Table 5. Forbidden gap of some solids
Material	E_g (eV)
Tl3Bi3(PS4)4	1.88
ScTlS2	1.51
Tl3AsS4	1.8
TlInTe2	0.86